LaRh₃Si₂ has no band gap: it is a metal. LaIrGe₃ has a band gap of 0 eV. It is a metal. Lanthanum (La) is a metal (E_g = 0 eV). The band gap of LaPt₂ is 0 eV, as it is metallic. La₄Ti₃O₁₂ has a band gap of 3.9 eV. La₂CrO₆ is a semiconductor whose band gap is 2.39 eV.